Laboratory data

compound, source, unit cell
"Ti (P63/mmc, polycrystal)", lab-measured, "a = 2.951 Å, c = 4.683 Å"
"Hf5Ni4Al (P42/m, powder, Zr5Ni4Al type, tetragonal)", lab-measured, "a = 7.131 Å, c = 6.518 Å"
Rb2MnF6 (P63mc), lab-measured, "a = 5.855 Å, c = 9.503 Å, 15.67 Å³ per atom"
Na2MgSn (P63/mmc), lab-measured, "a = 5.049 Å, c = 10.095 Å"